Table 4. Band gap of some solids
Material	Eg (eV)
YbCdSn	0
NaYbS2	2.7